The accepted value for the band gap of CsSnBr2.01Cl0.99 is about 2.1 eV. CsBa2SnS4Cl is a semiconductor with a band gap of 2.6 eV.